Laboratory data

compound & method & standard entropy [J/(mol K)] \\
\hline
C (P63/mmc, 298.15 K) & experiment & 5.74 \\
Ni(HO)2 (P-3m1, 298.15 K) & experiment & 80 \\
Li2SiO3 (Cmc21, 298.15 K) & experiment & 79.8 \\
MgSb2H24O18 (P3, powder, brandholzite (trigonal), 298 K) & experiment & 571 \\
TiO2 (Pbca, 298.15 K) & experiment & 52.62 \\
Cr2NiO4 (I41/amd, polycrystal, 298.15 K) & experiment & 140 \\
MoO2 (P21/c, 298.15 K) & experiment & 46.29 \\
BiSBr (Pnma, give or take 4.2, at 298 K, from decomposition pressures) & experiment & 134 \\
Ge3Bi2Te6 (R-3m, polycrystal, 298 K) & experiment & 553.7 \\
Be (P63/mmc, 298.15 K) & experiment & 9.5 \\
CH4N2S (Pnma, 298.15 K) & experiment & 115.8 \\
Na2CO3 (C2/m, 298 K) & experiment & 138.8 \\
Hg2Br2 (I4/mmm, 295 K) & experiment & 218 \\
Cu12Sb4S13 (I-43m, 298 K) & experiment & 1092 \\
Cu2O (Pn-3m, 298.15 K) & experiment & 93.09 \\
NaAlCO3(OH)2 (Imma, 298.15 K) & experiment & 132 \\
FeCl2 (R-3m, 298.15 K) & experiment & 118 \\
Ag3AsSe3 (R3c, 298 K) & experiment & 310.7 \\
Mn (I-43m, 298.15 K) & experiment & 32.22 \\
AlH3 (R-3c, 298.15 K) & experiment & 30 \\
CaFe2O4 (Pnma, 298.15 K) & experiment & 145.4 \\
Ta0.5C0.5 (Fm-3m, 298.15 K) & experiment & 21.13 \\
Mn3Al2(SiO4)3 (Ia-3d, polycrystal, 298.15 K) & experiment & 335.4 \\
FeMoO4 (C2/m, 298.15 K) & experiment & 129.3 \\
Se (P3221, 298.15 K) & experiment & 42.09 \\
BiSCl (Pnma, 298 K) & experiment & 126.8 \\
CoS0.89 (Fm-3m, 298.15 K) & experiment & 45.64 \\
Au (Fm-3m, 298.15 K) & experiment & 47.4 \\
FeAsS (P21/c, 298.15 K) & experiment & 68.49 \\
Cu6As4S9 (P1, 298 K) & experiment & 668 \\
CsPbI3 (Pnma, powder, delta (room-temperature polymorph), 298.15 K) & experiment & 294.8 \\
Ba2MoO5 (Pnma, powder, 298.15 K) & experiment & 223 \\